Ca₆SiGeO₂
Band gap: 0.84 eV

Rb₂HC₃N₃O₃
Band gap: 4.96 eV

Ca₅Sb₂(NH)₂
Band gap: 1.88 eV

C₁₄H₁₄N₂O₂
Band gap: 2.5 eV

H₂
Band gap: 15.0 eV

AlH₃
Band gap: 3.72 eV